PrV2Al20
Bandgap: 0 eV

PrRu4Sb12
Bandgap: 0 eV

PrOs4P12
Bandgap: 0 eV

praseodymium vanadate (PrVO4)
Bandgap: 3.06 eV

Pr3IrO7
Bandgap: 0.5 eV

PrPt3Si
Bandgap: 0 eV